Yttrium tantalate exhibits a bandgap of around 5.1 eV.

The accepted value for the bandgap of tantalum pentoxide (Ta2O5) is approximately 4.0 eV.

Ditantalum silicide is a metallic conductor, and has no bandgap.

Mn4Ta2O9 is a wide-gap material with a bandgap of around 3.5 eV.